Measured properties

| compound | Néel temperature [K], measured |
|---|---|
| Ca(MnSb)2 (P-3m1, by neutron diffraction, on a powder) | 85 |